{"formula": "Ba(FeAs)2 (I4/mmm, powder): Linear compressibility of the c axis of tetragonal BaFe2As2, -(1/c)(dc/dP), from a linear fit up to 6 GPa at low temperature (150 K and 75 K); positive means that c shrinks under pressure", "source": "lab-measured", "value [1e-3 1/GPa]": 6.22}
{"formula": "Sr2SnO4 (I4/mmm, powder, along c, 295 K): Linear compressibility of the second independent axis of tetragonal I4/mmm Sr2SnO4 (the c axis, though the source prints it as kappa_b), -(1/c) dc/dP, in the low-pressure phase (single phase up to 8.29 GPa) at room temperature; positive means the axis shrinks under hydrostatic pressure", "source": "lab-measured", "value [1e-3 1/GPa]": 2.07}
{"formula": "V2Zn3O8 (Cmce, powder, Cmce setting, 295 K): Linear compressibility of the c axis (8.22 Å, Cmce setting) of Zn3V2O8 under hydrostatic pressure, not biaxial strain: fractional shortening per GPa, positive meaning contraction, from room-temperature data up to 15 GPa", "source": "lab-measured", "value [1e-3 1/GPa]": 2.7}
{"formula": "CdCO3 (R-3c, powder, 295 K): Mean linear compressibility of the hexagonal a axis, -d(a/a0)/dP, from 0 to 7.3 GPa at room temperature (positive means a shrinks under pressure; run 2, a0 taken from the recovered sample)", "source": "lab-measured", "value [1e-3 1/GPa]": 1.4}
{"formula": "Bi2S3 (Pnma): Linear compressibility -(1/b) db/dP of Bi2S3 at room pressure along the Pnma b axis (b = 3.9717 A, the ribbon direction) under hydrostatic pressure; positive means the axis shortens", "source": "lab-measured", "value [1e-3 1/GPa]": 4.1}
{"formula": "CdCO3 (R-3c, powder, 295 K): Mean volume compressibility, -d(V/V0)/dP from a linear fit over 0 to 7.6 GPa at room temperature (positive means the cell shrinks under pressure); first of two runs, with V0 from the recovered sample", "source": "lab-measured", "value [1e-3 1/GPa]": 8.95}
{"formula": "CoPdO2 (R-3m, 300 K): Linear compressibility of PdCoO2 along the in-plane a axis, -(1/a) da/dP, mean from 0 to 9.9 GPa of hydrostatic pressure at 300 K (positive means that a shrinks)", "source": "lab-measured", "value [1e-3 1/GPa]": 1.7}
{"formula": "V2Zn3O8 (Cmce, powder, Cmce setting, 295 K): Linear compressibility of the b axis (11.44 Å, Cmce setting) of Zn3V2O8 under hydrostatic pressure, not biaxial strain: fractional shortening per GPa, positive meaning contraction, from room-temperature data up to 15 GPa", "source": "lab-measured", "value [1e-3 1/GPa]": 1.9}
{"formula": "Cr (Im-3m): Relative change of the lattice constant of antiferromagnetic Cr per unit hydrostatic pressure, (1/a0)(da/dP), below 8 K, linear from 0 to 6.7 GPa (negative: the lattice shrinks)", "source": "lab-measured", "value [1e-3 1/GPa]": -1.76}
{"formula": "Mg2SiO4 (Imma): Mean linear compressibility of the b axis (about 11.44 Å), -(1/b)db/dP, under hydrostatic pressure from 0 to 7.3 GPa; positive means the axis shortens", "source": "lab-measured", "value [1e-3 1/GPa]": 1.57}
{"formula": "CeCoSi (P4/nmm, powder, 300 K): rate of decrease of the axial ratio c/a with pressure at 300 K", "source": "lab-measured", "value [1e-3 1/GPa]": 6.4}
{"formula": "SiO2 (P42/mnm): Linear compressibility of the c axis of stishovite, -(1/c0) dc/dP, from a linear fit between 0 and 5 GPa at room temperature (positive means the axis shortens)", "source": "lab-measured", "value [1e-3 1/GPa]": 0.65}
{"formula": "Bi2O3 (P21/c, powder): Linear compressibility of the c axis (7.504 Å, P21/c) at zero pressure, -(1/c) dc/dP, positive for shrinking, from a Murnaghan fit up to 20 GPa in argon", "source": "lab-measured", "value [1e-3 1/GPa]": 4.41}
{"formula": "B13N2 (R-3m, powder, 295 K): Linear compressibility of the hexagonal a axis at room temperature, -dln(a)/dP (positive means a shrinks under pressure), as found in an earlier study of 2009", "source": "lab-measured", "value [1e-3 1/GPa]": 1.56}
{"formula": "CeRh2Si2 (I4/mmm, powder, along c, 295 K): linear compressibility along the c axis, -(1/c) dc/dP", "source": "lab-measured", "value [1e-3 1/GPa]": 3}
{"formula": "Bi2O3 (P21/c, powder): Linear compressibility of the b axis (8.164 Å, P21/c) at zero pressure, -(1/b) db/dP, positive for shrinking, from a Murnaghan fit up to 20 GPa in argon", "source": "lab-measured", "value [1e-3 1/GPa]": 6.64}
{"formula": "TlInSe2 (I4/mcm): Linear compressibility of the c axis (along the chains) of tetragonal TlInSe2 at low pressure, -(1/c) dc/dP, positive for contraction, from data up to 3.3 GPa", "source": "lab-measured", "value [1e-3 1/GPa]": 5.93}
{"formula": "ZnCO3 (R-3c, powder): Mean linear compressibility of the hexagonal c axis, -(Δc/c0)/ΔP, under hydrostatic pressure from 0 to about 8 GPa at room temperature; positive means that c shortens (first of two runs)", "source": "lab-measured", "value [1e-3 1/GPa]": 4.07}
{"formula": "Ga2HgSe4 (I-4, powder, 295 K): Linear compressibility of the a axis of HgGa2Se4, -(1/a)(da/dP) at zero pressure, under hydrostatic compression (not biaxial strain), from data up to 13.2 GPa; positive means the axis shortens under pressure", "source": "lab-measured", "value [1e-3 1/GPa]": 9.2}